| Compound | Band-gap energy (eV) |
|---|---|
| CdSc2S4 | 2.3 |
| CuSCN | 3.5 |
| CsYbZnS3 | 2.61 |
| CsTaGeS5 | 1.99 |
| K3Ta2AsS11 | 2.21 |
| AgHgPS4 | 2.63 |